Experimental results

Experiments find that ReW2O9 (P4/nmm) has a unit cell of a = 5.3 Å, c = 3.75 Å.
Experiment gives AuIn2 (Fm-3m, 4.2 K) a unit cell of a = 6.49 Å.
Experiments find that CoPtF6 (R-3) has a unit cell of a = 5 Å, c = 13.81 Å, 12.5 Å³ per atom.
Experiment gives ZrPtSi (Pnma, powder) a unit cell of a = 6.6 Å, b = 3.9 Å, c = 7.54 Å.
Experiment gives NiPt (Fm-3m) a unit cell of a = 3.76 Å.
Experiments find that MnRu (P63/mmc) has a unit cell of a = 2.67 Å, c = 4.27 Å.
Experiment gives Ni0.5Zn0.5Al2O4 (Fd-3m) a unit cell of a = 8.03 Å.
Experiments find that La0.94Sr0.06GaO3 (Pnma) has a unit cell of a = 5.49 Å.
Experiment gives Ba3Si2B6O16 (P-1, 298 K) a unit cell of 11.5 Å³ per atom.
Experiment gives BaCo2As2 (I4/mmm, ThCr2Si2-type tetragonal) a unit cell of a = 3.96 Å, c = 12.67 Å.
Experiment gives CoIn2S4 (Fd-3m) a unit cell of a = 10.56 Å.
Experiment gives ZnH4C3N4O2 (Pbca, 190 K) a unit cell of a = 9.2 Å, b = 10.34 Å, c = 12.58 Å, 10.7 Å³ per atom.